Table 8. Energy gap of some solids
Material	Eg (eV)
In4SnSe4	1.6
Pd4Se	0
Hg2GeSe4	1.17
arsenic(III) selenide (As2Se3)	2.1
ruthenium diselenide	0.9
lead selenohypodiphosphate	1.88
SnS0.34Se1.66	1.41
CsAgSe4	1.63
Pb2Nb2Se4O15	3.15
BGGSe (BaGa2GeSe6)	2.22